Table 1. Gap of some solids
Material	Eg (eV)
PbTe0.5Se0.35S0.15	0.33
TaPdTe5	0
magnesium telluride	3.5
dicesium telluride	3.3
nickel ditelluride (NiTe2)	0
lanthanum monotelluride	0
CsZnHoTe3	2.12
Cd0.9Zn0.1Te	1.57
Zn3Ga2Te6	1.53
Mn(BiTe2)2	0.17